Measured properties

Task: give the experimental result for BiI (C2/m).
Answer: unit cell 39.31 Å³ per atom

Task: give the experimental result for C4H9N5S (P-1, 173 K).
Answer: unit cell 9.44 Å³ per atom

Q: What unit cell has been measured for Ca3CuRhO6 (C2/c)?
A: 12.17 Å³ per atom.

Q: What unit cell has been measured for Cs2PdCl4 (C2/m)?
A: a = 22.532 Å, b = 11.017 Å, c = 7.3 Å.

Q: What unit cell has been measured for Er2CrS4 (Pca21)?
A: a = 12.555 Å, b = 7.536 Å, c = 12.481 Å, 21.09 Å³ per atom.

Task: give the experimental result for Mn2.15Ir5B2 (P4/mbm, 295 K).
Answer: unit cell a = 9.127 Å, c = 2.832 Å

Task: give the experimental result for NpCrH8C2N4O8 (P21/c).
Answer: unit cell 10.84 Å³ per atom

Q: What unit cell has been measured for Ba3NaNbO6 (R-3c, powder)?
A: a = 10.266 Å, c = 11.953 Å.

Task: give the experimental result for LiAlSe2 (Pna21).
Answer: unit cell a = 6.823 Å, b = 8.266 Å, c = 6.524 Å

Q: What unit cell has been measured for NiH12Br2O14 (P-3)?
A: a = 7.817 Å, c = 5.235 Å, 9.55 Å³ per atom.

Task: give the experimental result for AgIrF6 (Ia-3).
Answer: unit cell a = 9.704 Å

Task: give the experimental result for BeF2 (P6222).
Answer: unit cell a = 4.9 Å, c = 5.38 Å, 12.43 Å³ per atom

Q: What unit cell has been measured for YMnO3 (P63cm, hexagonal)?
A: a = 6.14 Å, c = 11.393 Å.

Task: give the experimental result for Cu3Au (Pm-3m).
Answer: unit cell a = 3.748 Å, 13.16 Å³ per atom

Task: give the experimental result for C6H9O6N (Cc, 294 K).
Answer: unit cell 8.66 Å³ per atom

Q: What unit cell has been measured for Ru0.97W0.03B2 (Pmmn)?
A: a = 2.872 Å, b = 4.641 Å.